What is the band gap of BaNi₂P₂? It has none, as it is a metal. Rb₃Ti₃P₅O₂₀ is a wide-gap material. Its band gap is about 3.54 eV. LaZn₃P₃ is a narrow-gap material. Its band gap is 0.4 eV. The accepted value for the band gap of SnP₂S₆ is around 2.3 eV. MgGeP₂ and Cs₃AuP₂Se₈ have band gaps of 2.0 and 2.24 eV, respectively. Rb₄GeP₄S₁₂ has a wider band gap (3.0 eV) than Cd₃PCl₃ (2.7 eV). Cs₅P₅Se₁₂ is characterized by a band gap of 2.17 eV. For RuP₄, $E_g$ = 0.38 eV.